Pb₃P₂S₈ possesses a bandgap of 2.4 eV.

What is the bandgap of PbO (tetragonal)? It is around 1.9 eV.

The valence and conduction bands of Cu₂PbSiS₄ are separated by 1.69 eV.

Pb0.4Ca0.3Sr0.3MoO4's bandgap is approximately 3.4 eV.

Pb₃Se₂Br₂ is a semiconductor whose bandgap is 1.48 eV.

Pb0.9Cd0.1I2 exhibits a bandgap of approximately 2.4 eV.

The accepted value for the bandgap of PbTe0.45Se0.35S0.2 is 0.34 eV.

Another example is K₂Pb₃C₃O₉F₂, with a bandgap of approximately 4.32 eV.

Lead hafnium oxide has a bandgap of approximately 3.4 eV.

The bandgap in RbPb₂Br₄I amounts to 2.94 eV.